Some typical values of the forbidden gap are 1.4 eV for La2Co2Se2O3 and 5.7 eV for Gd3Ga5O12.